CuCdInSe3 (F-43m, 295 K) was studied experimentally, and its Young's modulus equals 52.84 GPa.
As measured, Mg2.99Y0.01Sb1.5Bi0.5 (P-3m1) is found to have a Young's modulus of 39.1 GPa.
Ti0.54Ta0.38V0.08C (Fm-3m) was studied experimentally, and its Young's modulus equals 508 GPa.
Ti0.89W0.11C (Fm-3m) was studied experimentally, and its Young's modulus equals 486 GPa.
V3Si (Pm-3n) was studied experimentally, and its Young's modulus equals 213 GPa.
NiAu (Fm-3m) was studied experimentally, and its Young's modulus equals 101 GPa.
As measured, UO2 (Fm-3m, ceramic) is found to have a Young's modulus of 204.7 GPa.
As measured, Yb2Si2O7 (C2/m, ceramic, beta (type C), 300 K) is found to have a Young's modulus of 195 GPa.
As measured, TaTe2 (C2/m, nanostructure, in the basal plane) is found to have a Young's modulus of 70 GPa.
LiYF4 (I41/a) was studied experimentally, and its Young's modulus equals 92 GPa.
Ta0.79Ti0.21C (Fm-3m) was studied experimentally, and its Young's modulus equals 536 GPa.
TiNbCN (Fm-3m) was studied experimentally, and its Young's modulus equals 460 GPa.
As measured, Fe4N (Pm-3m, film) is found to have a Young's modulus of 203 GPa.
As measured, TaC0.99 (Fm-3m) is found to have a Young's modulus of 552 GPa.
NbSi2 (P6222) was studied experimentally, and its Young's modulus equals 362.8 GPa.
Ag (Fm-3m, 293 K) was studied experimentally, and its Young's modulus equals 82.5 GPa.